The bandgap is 1.35 eV for ZnGa2Te4, 1.82 eV for CuGa3Se5, 2.73 eV for InGaS3 and 2.3 eV for Cu2Ga2.4ZnS5.6.